K2SrTa2O7 (Eg = 3.8 eV) is a wide-gap material.

Li3TaO4's band gap is 4.65 eV.

PbTaSe2 has a band gap of 0 eV. It is a metal.

For SbTaO4, the band gap is 3.7 eV.

TaBe12 is a metallic conductor, and has no band gap.

Ta5Si3 has a band gap of 0 eV. It is a metal.